With a forbidden gap of around 3.7 eV, yttrium orthovanadate (YVO4) is a wide-gap material.

For yttrium sesquioxide, E_g = 5.6 eV.

The conduction band of BaYSi4N7 lies 4.9 eV above its valence band.

E_g(yttrium nitride) = 1.5 eV.